The valence and conduction bands of Ca2SnS4 are separated by 2.32 eV.

Ca2Nb2O7 exhibits a band gap of 4.3 eV.

Ca2FeOsO6 has a band gap of 1.2 eV.

What is the band gap of Ca2SnO4? It is around 5.05 eV.

How wide is the band gap in Ca2GeGa2S6O? It's 3.15 eV.

Another example is Ca2BN2Cl, with a band gap of about 3.99 eV.

LaNiC2 is metallic, so its band gap is 0 eV.

Na2Ca2(CO3)3 is an insulator whose band gap is 6.05 eV.

B4.3C's band gap is about 2.09 eV.

KC3 is a metal, with no band gap.